The band gap is 0.74 eV for TlSe, 1.6 eV for Tl2Mn2O7, 0 eV for Zr3Tl, 0.9 eV for TlS, 1.08 eV for Tl2Sn(AsSe3)2 and 0 eV for UTl3.